Band gap
- Li2SrTa2O7: 3.9 eV
- TaO2F: 4.1 eV
- Tb2O3: 3.8 eV
- Na2W4O13: 3.1 eV
- Sn3O4: 2.9 eV
- RbCdCO3F: 5.35 eV
- YbMnO3: 1.35 eV
- Cd2GeO4: 3.15 eV
- Bi7O5F11: 4.05 eV
- Bi4Cl3IO4: 2.24 eV